Gd4O4Se3 is characterized by a band gap of 1.46 eV. What is the band gap of Gd4GaSbS9? It is 2.41 eV.